Na0.5Bi2.5Nb2O9 has a gap of approximately 3.46 eV. The accepted value for the gap of CuYO2 is 3.5 eV. LaGaO3 is known to have a gap of about 4.4 eV. It takes approximately 5.8 eV to lift an electron across the gap of ZrO2. Another example is Nd2Hf2O7, with a gap of 5.0 eV. As2O3 exhibits a gap of 4.0 eV.